| Material | $E_g$ (eV) |
|---|---|
| Li₆PS₅Cl | 3.88 |
| P (black) | 0.3 |